RbPb2Nb3O10 is known to have a band gap of approximately 2.6 eV. Pb0.6Ge0.4Se has a band gap of 0.4 eV. The band gap of Pb3Th is 0 eV, as it is metallic. Ta3PbS6 is a metal (Eg = 0 eV). With a band gap of 3.68 eV, Zn3Pb3TeV2O14 is a wide-gap material. The band gap is 3.26 eV in Pb0.67La0.22TiO3, against 2.12 eV in PbHg3Ti4O12. The band gap in KPb2C2O6F amounts to about 3.9 eV. Take the band gap of Pb0.94Sn0.06Se0.94Te0.06 to be about 0.16 eV. CsPbBrCl2 is a semiconductor whose band gap is 2.88 eV.